Cs₂MgSn₃Se₈
Energy gap: 1.92 eV

ZrSSe
Energy gap: 1.46 eV

Ga0.85In0.15Se
Energy gap: 1.89 eV

LaS0.254Se0.746F
Energy gap: 2.28 eV

Cu1.96Zn0.99Ge0.28Si0.74Se4
Energy gap: 1.86 eV

CuGaSnSe₄
Energy gap: 1.42 eV